- CaGaGeH (P3m1): unit cell (lab-measured) a = 4.15 Å, c = 4.8 Å, 17.9 Å³ per atom
- Ir3W (P63/mmc): unit cell (lab-measured) a = 5.5 Å, c = 4.39 Å, 14.4 Å³ per atom
- Na2Se (Fm-3m): unit cell (lab-measured) a = 6.81 Å, 26.3 Å³ per atom
- ZrS2 (P-3m1, 1T layered): unit cell (lab-measured) c = 5.82 Å
- Sb2AsS2 (C2/m): unit cell (lab-measured) 24.0 Å³ per atom
- FeBiO3 (R3c, 298 K): unit cell (lab-measured) a = 5.58 Å, c = 13.87 Å, 12.5 Å³ per atom
- BP (F-43m, zinc blende, 300 K): unit cell (lab-measured) a = 4.54 Å
- InGaZnO4 (R-3m): unit cell (lab-measured) a = 3.29 Å, c = 26.07 Å
- Cr3Se4 (C2/m): unit cell (lab-measured) b = 3.61 Å
- Na6Si2Se7 (C2/c): unit cell (lab-measured) 25.8 Å³ per atom
- K3In2As3 (Cmce): unit cell (lab-measured) a = 19.76 Å, b = 6.78 Å, c = 14.87 Å, 31.2 Å³ per atom
- Sr2Ir0.84Rh0.16O4 (I41/a, doped, tetragonal layered perovskite, 100 K): unit cell (lab-measured) c = 25.77 Å
- La2O3Co2Se2 (I4/mmm, powder, tetragonal 2322 layered oxyselenide): unit cell (lab-measured) a = 4.07 Å, c = 18.42 Å
- ZrCo3B2 (P6/mmm): unit cell (lab-measured) a = 4.86 Å, c = 3.04 Å, 10.4 Å³ per atom
- Na14Mn2O9 (P-3): unit cell (lab-measured) a = 6.67 Å, c = 9.35 Å, 14.4 Å³ per atom
- CsS3 (P-1): unit cell (lab-measured) 30.6 Å³ per atom
- NdVO4 (I41/amd, powder): unit cell (lab-measured) a = 7.33 Å, c = 6.44 Å
- Tb3Ga5O12 (Ia-3d, powder): unit cell (lab-measured) a = 12.35 Å
- H3C3N4F3 (P21/c, 153 K): unit cell (lab-measured) 10.7 Å³ per atom
- KCdAu3(CN)6 (P312, 205 K): unit cell (lab-measured) a = 6.81 Å, c = 8.27 Å
- C22H15Cl2O6P (P1, 293 K): unit cell (lab-measured) 11.7 Å³ per atom
- Mg1.94Zn0.06Si (Fm-3m): unit cell (lab-measured) a = 6.33 Å
- C12H12CdN12 (P-1, 193 K): unit cell (lab-measured) 11.6 Å³ per atom
- Li5NCl2 (Fm-3m, powder, Li-deficient antifluorite, N/Cl disordered): unit cell (lab-measured) a = 5.39 Å
- C12H32O9N2 (C2, 120 K): unit cell (lab-measured) 8.3 Å³ per atom
- CuH4C4O6 (P21212, 200 K): unit cell (lab-measured) a = 4.98 Å, b = 11.75 Å, c = 8.97 Å, 8.7 Å³ per atom
- MgO (Fm-3m): unit cell (lab-measured) a = 4.21 Å, 9.3 Å³ per atom
- Mn2Cu5P4H2O18 (P-1): unit cell (lab-measured) 10.6 Å³ per atom
- Hg3C2N4Cl2 (Pca21): unit cell (lab-measured) a = 7.02 Å, b = 10.79 Å, c = 10.5 Å, 18.1 Å³ per atom
- P2H11C2NO7 (P212121, 293 K): unit cell (lab-measured) a = 7.46 Å, b = 8.17 Å, c = 13.54 Å, 9.0 Å³ per atom
- CaMg2 (P63/mmc, 293 K): unit cell (lab-measured) a = 6.26 Å, c = 10.16 Å, 28.7 Å³ per atom
- Cs3Ta2S11 (P21/c, 293 K): unit cell (lab-measured) a = 12.12 Å, b = 8.13 Å, c = 19.52 Å